formula, source, value [mol% VB2]
"ZrB2 (P6/mmm): Upper bound on the solubility of VB2 in ZrB2: the limit lies below this value, and beyond it a second phase coexists with the ZrB2 phase", measured, 3